Reported measurements

compound & method & value [layers] \\
\hline
GaTe (P63/mmc, film, 6 layers): Largest tested thickness at which hexagonal GaTe stays hexagonal after a 30 min anneal at 550 °C (a lower bound on the critical thickness): films of 4 and 6 layers stay hexagonal, while films of 12 and 18 layers turn monoclinic & experiment & 6 \\